In the laboratory, NaAlSi3O8 (P-1, relative to tetramethylsilane, as a mean over sites at −105, −97 and −93 ppm, by magic-angle-spinning NMR, on a natural sample, for Si) shows an NMR chemical shift of -98 ppm.